Os2Lu is a metallic conductor, and has no band gap. Take the band gap of lutetium pyrosilicate (Lu2Si2O7) to be 7.15 eV. Lutetium manganite's band gap is approximately 1.1 eV. The accepted value for the band gap of LuFeO3 is 2.06 eV. Al2Lu is a metal (Eg = 0 eV). The conduction band of Lu0.5Dy0.5VO4 lies 3.64 eV above its valence band. The band gap of Lu0.5Pr0.5VO4 is 3.21 eV. Ba3Lu4O9 has a 5.64 eV band gap. Eg(LGSe (LiGaSe2)) = 3.57 eV. Li3InP2 is a semiconductor. Its band gap is 1.99 eV.